Laboratory data

composition & method & value [relative volume change per unit atomic fraction of Ni] \\
\hline
Cu (Fm-3m): Volume size factor of Ni dissolved in fcc Cu, (1/V)(dV/dx) = (3/a)(da/dx) in the dilute limit, x being the atomic fraction of Ni; negative means the lattice contracts (by 0.0845% in volume per at.% Ni) & experiment & -0.0845 \\